Experimental results

[experimental] SnSe2 (P-3m1, nanostructure, 3 layers): Photon energy of the excitonic absorption feature (local transmittance minimum, above the indirect gap) of a 3-layer SnSe2 flake; it moves to higher energy as layers are added: value = 2.14 eV
[experimental] WO3 (P21/c, film): Photon energy of the sub-gap photoluminescence peak (537 nm) measured in the most oxygen-deficient of a set of monoclinic WO3-x films. It is attributed, by comparison with calculation, to an electron in an oxygen-vacancy level recombining with a valence-band hole. The vacancy amount is not stated and the oxygen site is not resolved: value = 2.31 eV